| Crystal | Eg (eV) |
|---|---|
| Sr2Ni0.8Zn0.2TeO6 | 3.76 |
| Gd3Ga5O12 | 5.7 |
| PbBiO2Cl | 2.55 |
| Gd3Al5O12 | 5.87 |